Reported measurements

- NaCuHfS3 (Pnma, 173 K): unit cell (measured) a = 12.884 Å
- NaHSO4 (P21/c): unit cell (measured) b = 7.5 Å
- CsMoF6 (R-3, powder): unit cell (measured) a = 7.86 Å
- LaRu2 (Fd-3m): unit cell (measured) a = 7.702 Å
- SrBe3O4 (P-62c): unit cell (measured) a = 4.596 Å, c = 8.93 Å, 10.21 Å³ per atom
- InAgP2O7 (P21/c, 296 K): unit cell (measured) 12.82 Å³ per atom
- BaH10C6S4O2 (P21/c, 293 K): unit cell (measured) 13.04 Å³ per atom
- La1.9Sc0.1Zr2O7 (Fd-3m, 99.8% dense): unit cell (measured) a = 10.779 Å
- Rb2NaMnF6 (I4/mmm): unit cell (measured) a = 5.915 Å, c = 8.66 Å, 15.15 Å³ per atom
- K6MnTe4 (P63mc): unit cell (measured) a = 10.911 Å, c = 8.387 Å, 39.30 Å³ per atom
- NaCuC2 (P4/mmm, powder): unit cell (measured) c = 4.96 Å
- UNi2Sn (Fm-3m): unit cell (measured) a = 6.485 Å, 17.05 Å³ per atom
- LiNi0.8Fe0.2PO4 (Pnma, olivine, orthorhombic, Pnma setting, 10 K): unit cell (measured) a = 10.057 Å, b = 5.881 Å, c = 4.672 Å
- Co0.5Ni0.5 (Fm-3m): unit cell (measured) a = 3.532 Å
- Ga0.9866Ta0.9934Cr0.02O4 (P2/c): unit cell (measured) a = 4.591 Å, b = 5.568 Å, c = 4.965 Å
- Bi4O7 (P-1): unit cell (measured) 15.47 Å³ per atom
- Nd(FeSb3)4 (Im-3, polycrystal): unit cell (measured) a = 9.136 Å
- H4AuC2S2N3 (C2/c, 150 K): unit cell (measured) 14.14 Å³ per atom
- Ag2TeS3 (Cc, 300 K): unit cell (measured) a = 6.783 Å, b = 11.567 Å, c = 7.693 Å
- Eu5V3S6O7 (Pmmn): unit cell (measured) a = 3.673 Å, b = 17.463 Å, c = 10.007 Å, 15.28 Å³ per atom
- CdIn2O4 (Fd-3m): unit cell (measured) a = 9.164 Å
- Cs3Sb2Br6.5I2.5 (P-3m1): unit cell (measured) a = 8.076 Å, c = 9.887 Å
- Ba2YCu3O7 (Pmmm): unit cell (measured) a = 3.82 Å, b = 3.885 Å, c = 11.676 Å, 13.33 Å³ per atom
- N2H10NiC4O5 (C2/c, 295 K): unit cell (measured) 8.51 Å³ per atom